composition & method & unit cell \\
\hline
CaC2S2(OF)6 (R-3, powder) & experiment & a = 5.605 Å \\
C5H8ON4 (P21/c, 100 K) & experiment & 8.95 Å³ per atom \\
MnCu2Sn (Fm-3m) & experiment & a = 6.176 Å, 14.72 Å³ per atom \\
Ti0.81Hf0.19Ni1.01Sn (F-43m, half-Heusler cubic) & experiment & a = 5.965 Å \\
Mn3O4 (I41/amd) & experiment & a = 5.765 Å, c = 9.442 Å, 11.21 Å³ per atom \\
Sm3P3O14 (C2, 298 K) & experiment & 13.27 Å³ per atom \\
UAl4 (Imma, powder) & experiment & a = 4.396 Å, b = 6.251 Å, c = 13.699 Å \\
NdBi (Fm-3m) & experiment & a = 6.424 Å, 33.14 Å³ per atom \\
CsPd2Cl5 (Pnma) & experiment & a = 15.725 Å, b = 10.526 Å, c = 5.275 Å, 27.29 Å³ per atom \\
NaAuSe2 (P21/c) & experiment & 23.74 Å³ per atom \\
NH14ZnC6O3Cl (P-1, 150 K) & experiment & 8.90 Å³ per atom \\
Li4TeO5 (P-1) & experiment & 9.12 Å³ per atom \\